Experimental results

composition, source, value [meV per at.% Mn]
"TePb (Fm-3m): Increase of the direct L-point band gap of Pb1-xMnxTe per 1% of Pb replaced by Mn (x up by 0.01), slope estimated from experimental data; positive means the gap widens", lab-measured, 25